Table 8. Band gap of some solids
Material	$E_g$ (eV)
CsCdDySe₃	2.57
Dy₂O₂Bi	0
dysprosium monobismuthide (DyBi)	0
DyOBr	5.41
dysprosium	0
DyV₂BiO₈	2.66
dysprosium niobate	4.93
erbium(III) sulfide (Er₂S₃)	2.58
LaErS₃	1.6
MgEr₂S₄	2.38